ZnAl2S4 is a wide-gap material whose gap is 3.42 eV. Sm2Ti2S2O5 ($E_g$ = 2.0 eV) is a semiconductor. Ba3Zr2S7 ($E_g$ = 1.28 eV) is a semiconductor. For ZnS0.7O0.3, $E_g$ = 3.1 eV. Na6Pb3(PS4)4 has a 2.7 eV gap. With a gap of 2.0 eV, Ce2S3 is a semiconductor. For PbTe0.6Se0.35S0.05, the gap is around 0.31 eV. Consider AgAlS2, which has a gap of about 3.13 eV. Take the gap of SrCdGeS4 to be 2.6 eV. The valence and conduction bands of CuSbPbS1.5Se1.5 are separated by approximately 1.06 eV.